Table 7. Bandgap of some solids
Material	E_g (eV)
NaBiMo1.5W0.5O8	3.13
Cs3Bi2I6Br3	2.05
Bi2TeO5	3.21
AgBiSeO	0.95
CaBi2Nb2O9	3.46
Bi1.5Sb0.5Te1.7Se1.3	0.24